How wide is the bandgap in Cs2BiAgBr6? It's 2.19 eV.

The bandgap is 2.88 eV in Cs3Sb1.86Bi0.14Cl9, against 0.1 eV in U3Bi4Ni3.

Bismuth selenide iodide (BiSeI) has a bandgap of 1.32 eV.

The conduction band of Bi4MoWO12 lies 2.59 eV above its valence band.

Ba2Bi3 is a metal, with no bandgap.

Bi12SnO20 is characterized by a bandgap of around 2.86 eV.

Consider Cs1.96K0.04AgBiBr6, which has a bandgap of approximately 1.75 eV.

Bi12TiO20 exhibits a bandgap of around 3.1 eV.

The conduction band of Cs3Bi0.4Sb1.6Br9 lies 2.47 eV above its valence band.